Ti₂SC
Band gap: 0 eV

Ti0.9688V0.0312O2
Band gap: 3.22 eV